BaPtP is a metal, with no forbidden gap. Zr5Pt3 is a metal (Eg = 0 eV). UPt is metallic, so its forbidden gap is 0 eV. What is the forbidden gap of UPt5? It has none, as it is a metal. PtSn4 has no forbidden gap: it is a metal. CePtIn has no forbidden gap: it is a metal.